- LiV2O4 (Fd-3m, film): Change of the lattice constant along [001] relative to bulk (positive means longer) in a LiV2O4 film under 1.9% biaxial compressive epitaxial strain in the (001) plane: value (lab-measured) 1.9 %
- In2Ni3Se2 (R-3m, 2 K): magnetoresistance at 2 K and 9 T (field along c, current in the plane): value (lab-measured) 120 %